Forbidden gap
- lead sulphide (PbS): 0.41 eV
- Pb3Sb8S15: 1.6 eV
- Au2Pb: 0 eV
- PbFe0.5Nb0.5O3: 2.67 eV